| Crystal | Energy gap (eV) |
|---|---|
| La2MnNiO6 | 1.4 |
| samarium ferrite | 2.06 |
| Ba5(BO3)3F | 5.3 |
| BIT (Bi4Ti3O12) | 3.1 |
| gadolinium cuprate (Gd2CuO4) | 1.41 |
| Bi2InNbO7 | 2.7 |